Values from experiment

Experiment gives UO2F2 (R-3m, 298.15 K) a heat capacity of 103.2 J/(mol K).
Experiments find that PbF2 (Pnma, 298.15 K) has a heat capacity of 74.01 J/(mol K).
Experiment gives SnO2 (P42/mnm, 298.15 K) a heat capacity of 52.59 J/(mol K).
Experiments find that Si (Fd-3m, 300 K) has a heat capacity of 20.02 J/(mol K).
Experiments find that Ca3Al2Si3O12 (Ia-3d, 298.15 K) has a heat capacity of 330.2 J/(mol K).
Experiment gives Rh (Fm-3m, 298.15 K) a heat capacity of 25 J/(mol K).
Experiment gives BeAl2O4 (Pnma, 298.15 K) a heat capacity of 105.4 J/(mol K).
Experiment gives BaMn2As2 (I4/mmm, tetragonal ThCr2Si2-type, 300 K) a heat capacity of 130 J/(mol K).
Experiment gives KTaO3 (Pm-3m, powder, 303.15 K) a heat capacity of 100 J/(mol K).
Experiments find that Na2UO4 (Pbam, 298.15 K) has a heat capacity of 146.7 J/(mol K).
Experiment gives Sm2CuO4 (I4/mmm, polycrystal, 298 K) a heat capacity of 157.9 J/(mol K).
Experiments find that La(HO)3 (P63/m, 298.15 K) has a heat capacity of 117.4 J/(mol K).
Experiments find that V (Im-3m, 298.15 K) has a heat capacity of 24.9 J/(mol K).
Experiments find that SiC (P63mc, 6-layer polytype, 298.15 K) has a heat capacity of 26.7 J/(mol K).
Experiments find that Sm (R-3m, 298.15 K) has a heat capacity of 29.5 J/(mol K).
Experiment gives Mn7SiO12 (I41/acd, 298.15 K) a heat capacity of 380.8 J/(mol K).